It takes 2.71 eV to lift an electron across the band gap of Na2ZnSn2S6. Another example is Lu2S3, with a band gap of 3.18 eV. Ca2SnS4 exhibits a band gap of around 2.32 eV. BaPrCuS3's band gap is 2.1 eV. Cd4GeS6 is a semiconductor whose band gap is approximately 2.52 eV. The conduction band of Hg7InS6Cl5 lies around 2.54 eV above its valence band. Another example is MgY6Si2S14, with a band gap of about 2.26 eV. Consider PbTe0.6Se0.35S0.05, which has a band gap of around 0.31 eV. It takes approximately 2.66 eV to lift an electron across the band gap of K2Ag2SnS4. What is the band gap of UAsS? It has none, as it is a metal.